$E_g$(LaOBiS2) = 1.0 eV. La3NbO7 has a band gap of 3.9 eV. How wide is the band gap in LaBS3? It's 3.18 eV. Take the band gap of La3AsS5Br2 to be around 2.83 eV.